Values from experiment

Experiments find that Cl (Cmce) has a unit cell of a = 6.29 Å, b = 4.5 Å, c = 8.21 Å, 29.05 Å³ per atom. Experiment gives C9H3Cl2NO2S (C2/c, 120 K) a unit cell of c = 18.931 Å. Experiments find that Zn3H10C2S4N2O12 (C2/c, 296 K) has a unit cell of 10.87 Å³ per atom. Experiments find that Mn3ZnO7 (R-3) has a unit cell of a = 7.55 Å, c = 14.22 Å. Experiment gives Ba2ZrTiO6 (Pm-3m) a unit cell of a = 4.095 Å. Experiment gives CaTiSiO5 (P21/c, 294 K) a unit cell of 11.59 Å³ per atom. Experiment gives Nb2CrSe4 (C2/m) a unit cell of a = 14.03 Å, b = 3.481 Å, c = 6.28 Å. Experiments find that HfFe2 (Fd-3m) has a unit cell of a = 7.02 Å. Experiment gives RbAu (Pm-3m) a unit cell of a = 4.098 Å. Experiments find that CdCu2SnS4 (I-42m) has a unit cell of a = 5.59 Å. Experiments find that NaHF2 (R-3m, powder, 298 K) has a unit cell of a = 3.468 Å, c = 13.76 Å. Experiments find that C6H4O5N3Cl (P21/c, 293 K) has a unit cell of 12.00 Å³ per atom. Experiment gives SbPO5 (C2/c) a unit cell of 12.35 Å³ per atom. Experiment gives Yb2Ge6Pd (Cmce, 293 K) a unit cell of a = 8.142 Å, b = 7.98 Å, c = 21.829 Å, 19.70 Å³ per atom. Experiment gives P2H24C6N12O11 (Pc, 100 K) a unit cell of 9.12 Å³ per atom. Experiments find that BaCo1.94Ir0.06As2 (I4/mmm, 295 K) has a unit cell of a = 3.956 Å, c = 12.643 Å.